Table 9. Band gap of some solids
Material	Eg (eV)
TmIn3	0
UPd2In	0
InAs0.81P0.19	0.56
Ba3In2O6	2.8